compound, source, exfoliation [meV/Å²]
"C (P63/mmc, with a calculated correction from twisted to ABAB stacking, from 22 to 198 °C, by self-retraction of sheared flakes, on highly ordered pyrolytic graphite)", measured, 24.3